Experimental results

| compound | unit cell, lab-measured |
|---|---|
| RbLaS2 (R-3m) | c = 22.93 Å |
| CuInCr4Se8 (F-43m, powder, cubic breathing-pyrochlore spinel, Cu/In ordered, 150 K) | a = 10.555 Å |
| Al6Fe (Cmcm) | a = 7.437 Å |
| YbGa8Cu4 (I4/mmm, 50 K) | a = 8.6 Å, c = 15.342 Å, 14.55 Å³ per atom |